Some typical values of the gap are 0 eV for TaGeSi, 0 eV for tantalum(IV) telluride (TaTe₂), 3.55 eV for TaAgSe₂O₇, 4.7 eV for lithium tantalate, 2.2 eV for Y₂Ta₂O₅N₂ and 4.61 eV for gallium tantalate.